Measured properties

| composition | unit cell, measured |
|---|---|
| KC2O2N8H3 (P-1, 293 K) | 11.16 Å³ per atom |
| Fe2.85O4 (Fd-3m) | a = 8.385 Å |
| CrAs0.55Sb0.45 (P63/mmc) | c = 5.765 Å |
| N2H14SiC4F4 (P21/c, 150 K) | 8.40 Å³ per atom |